iron oxychloride
Gap: 1.9 eV

UFe4P12
Gap: 0.05 eV

yttrium iron garnet
Gap: 2.8 eV

FeGa2.466Al0.534
Gap: 0.35 eV

ytterbium ferrite (YbFeO3)
Gap: 2.1 eV

BaZr0.96Fe0.04O3
Gap: 3.4 eV